Table 1. Band gap of some solids
Material	Eg (eV)
PbSnS3	1.05
NaSnP	0.95
SnZrSe3	1.07
CsSnBrCl2	2.42
Li2SnS3	2.38
Cs2SnS14	2.44